Band gap
- Cu5Zn8: 0 eV
- ZnIn2Se4: 1.82 eV
- K2ZnSn2Se6: 1.71 eV
- Cd0.9Zn0.1Te: 1.57 eV
- ZnSb2O6: 3.38 eV
- Zn3Ta2O8: 4.5 eV